BaHf0.64Zr0.36S3 is known to have a bandgap of around 1.96 eV.

HfAl3 has no bandgap: it is a metal.

For HfNb, the bandgap is zero.

For NdHfO2N, Eg = 3.4 eV.

Another example is Cs2HfCl6, with a bandgap of 5.6 eV.

Ba2Hf0.96Zr1.04S6 possesses a bandgap of about 1.92 eV.